Energy gap
- CrSbS₃: 0.9 eV
- Al0.4Ga0.6Sb: 1.16 eV
- Ag₅SbS₄: 1.6 eV
- LaRu₄Sb₁₂: 0 eV